CaNbO₂N
Band gap: 2.0 eV

Li₂W₂O₇
Band gap: 4.03 eV